BiYWO₆ is a semiconductor whose band gap is about 2.71 eV.

What is the band gap of WO₃? It is about 2.7 eV.

Zn0.4Mg0.6WO4 is a wide-gap material. Its band gap is 4.76 eV.

The band gap in YbVO₄ amounts to 3.79 eV.

VB₂ is a metallic conductor, and has no band gap.

Mg₂YVO₆ is known to have a band gap of 2.9 eV.